According to lab measurements, Bi (R-3m, load 0.98 N) has a Vickers hardness of 0.157 GPa. According to lab measurements, HfC (Fm-3m) has a Vickers hardness of 25.5 GPa. According to lab measurements, GaTe (C2/m) has a Vickers hardness of 0.36 GPa. According to lab measurements, Y3Al5O12 (Ia-3d) has a Vickers hardness of 16.7 GPa.